The band-gap energy is 3.5 eV for CdGa₂O₄, 3.57 eV for LiGaSe₂, 4.79 eV for Al0.2Ga1.8O3, 3.39 eV for Ga0.999Eu0.001N, 0.47 eV for In0.91Ga0.09As, 2.5 eV for MnGa₂Se₄, 0 eV for Ga, 1.46 eV for Gd₄O₄Se₃, 1.8 eV for GdFe₂BiO₆ and 2.55 eV for Gd₂S₃.